NbPS is a metal (E_g = 0 eV). What is the band gap of EuZrS3? It is approximately 1.09 eV. Tantalum nickel sulfide possesses a band gap of about 0.27 eV. MgY6Si2S14 has a 2.26 eV band gap.